Measured properties

LiNbO3 (R3c): Effective distribution coefficient of boron (concentration in the crystal over that in the melt) in Czochralski growth of LiNbO3 with 0.12 wt% dopant in the melt, approximate; far below 1, so boron is almost insoluble in the crystal by measurement -> value 3 1e-4 (crystal/melt concentration ratio)